LaVSb3
Bandgap: 0 eV

Pb5Sb8S17
Bandgap: 1.5 eV

CeScO3
Bandgap: 2.91 eV

ScCu
Bandgap: 0 eV